For C28H20F4N6, the band gap is approximately 0.81 eV. How wide is the band gap in NH4Zn2BO3Cl2? It's 6.53 eV. For Bi2O2(BO2(OH)), Eg = 2.85 eV. Eg(dimagnesium cobalt pentahydride) = 2.0 eV. GdBrH2 is a semiconductor with a band gap of 2.66 eV. H2 has a band gap of about 15.0 eV.